The bandgap is 5.2 eV for lead chlorofluoride (PbClF), 0.11 eV for Pb0.85Sn0.15Te, 2.53 eV for CsPbBr1.8Cl1.2 and 0 eV for Nb3Pb.